The valence and conduction bands of PbCrO4 are separated by about 2.3 eV. Eg(Pb0.97Sn0.03Se) = 0.24 eV. For TlPbI3, the band gap is 2.3 eV. PbCO3 exhibits a band gap of 4.4 eV.